[experimental] Nd3Te4 (I-43d, at 1.5 K, by neutron diffraction, on a powder): magnetic order = ferromagnetic
[experimental] CaCu3O12Sn4 (Im-3, at low temperature): magnetic order = ferromagnetic
[experimental] NiV2O6 (P-1, at low temperature): magnetic order = antiferromagnetic
[experimental] NaRh2O4 (Pnma, down to 1.8 K, by magnetic susceptibility and specific heat, on a polycrystal): magnetic order = none
[experimental] PrAu3Al7 (R-3c, down to 3 K, by magnetic susceptibility, on a powder): magnetic order = none
[experimental] La0.82Sr0.18CoO3 (R-3c, rhombohedral perovskite, 2 K): magnetic order = ferromagnetic
[experimental] EuGe3Pd (I4mm, by magnetic susceptibility and heat capacity, at low temperature): magnetic order = antiferromagnetic
[experimental] CaFe(SiO3)2 (C2/c, at low temperature): magnetic order = antiferromagnetic